Band gap
- GaP0.2As0.8: 1.65 eV
- Tl₂Sn(AsSe₃)₂: 1.08 eV
- SrNi₂As₂: 0 eV
- LaFe₄As₁₂: 0 eV